For LiLaMgWO6, the bandgap is about 3.7 eV.

The conduction band of lithium magnesium germanate (Li2MgGeO4) lies 5.47 eV above its valence band.

The bandgap of Li3AlP2 is about 2.75 eV.

E_g(Li2ZnSnS4) = 2.87 eV.

Lithium orthotantalate (Li3TaO4)'s bandgap is around 4.65 eV.

Li2PbSiS4 possesses a bandgap of approximately 2.51 eV.

LiLaSiS4 exhibits a bandgap of about 3.71 eV.

Li2In2SiSe6's bandgap is 2.54 eV.

The bandgap in LiAg3(RuO3)2 amounts to 0.1 eV.

The accepted value for the bandgap of lithium aluminum nitride is 4.4 eV.